AgBi₃S₅ (E_g = 0.6 eV) is a semiconductor.

Cs3Bi2Br4.44I4.56 is a semiconductor whose bandgap is 2.13 eV.

KBiO₃ has a 2.04 eV bandgap.

Sr3.00N0.97O0.050Bi1.060 exhibits a bandgap of 0.89 eV.